## FeHg2C4Br2O4 (Fdd2)
Experimental results
unit cell: a = 13.65 Å, b = 24.84 Å, c = 12.91 Å, 21.0 Å³ per atom

## Gd2Ge2O7 (P1)
Experimental results
unit cell: 13.0 Å³ per atom

## AgH5C4N2 (P21/c, 250 K)
Experimental results
unit cell: 10.6 Å³ per atom

## Ta3P (P42/nbc)
Experimental results
unit cell: a = 10.15 Å, c = 5.01 Å, 16.2 Å³ per atom

## ScCuCa0.05O2 (R-3m)
Experimental results
unit cell: a = 3.22 Å, c = 17.12 Å

## La3Co29Si4B10 (P4/nmm)
Experimental results
unit cell: a = 11.29 Å, c = 7.92 Å, 11.0 Å³ per atom

## NpSeO (P4/nmm, 100 K)
Experimental results
unit cell: a = 3.87 Å, c = 6.92 Å, 17.3 Å³ per atom

## K2Ca2C3O9 (R3, 293 K)
Experimental results
unit cell: a = 13.01 Å, c = 8.62 Å, 13.2 Å³ per atom